## Bi6Cl3O7F (Pnma)
Lab-measured results
unit cell: a = 20.11 Å, b = 3.89 Å, c = 15.43 Å, 17.8 Å³ per atom